Cs₂CdGe₃Se₈
Forbidden gap: 2.49 eV

Cs2SnCl4.86Br1.14
Forbidden gap: 4.03 eV

Cs₂Au₂I₆
Forbidden gap: 1.31 eV

cesium bismuth telluride (CsBi₄Te₆)
Forbidden gap: 0.1 eV